The bandgap in Hg₃AsS₄Cl amounts to approximately 2.41 eV.

Cs₂SnCl₆ is a wide-gap material whose bandgap is 3.9 eV.

What is the bandgap of NbS₂Cl₂? It is around 1.89 eV.

RbGeCl₃ is a wide-gap material. Its bandgap is around 3.9 eV.

Cs3Sb0.48Bi1.52Cl9 (Eg = 2.88 eV) is a semiconductor.

LaCl₃ is known to have a bandgap of around 7.0 eV.

The valence and conduction bands of BaBiClO₂ are separated by 3.71 eV.

KClO₄ possesses a bandgap of around 6.0 eV.

Take the bandgap of CsPb₂Cl₅ to be 4.27 eV.

Sr₂ZnO₂Cl₂ (Eg = 3.66 eV) is a wide-gap material.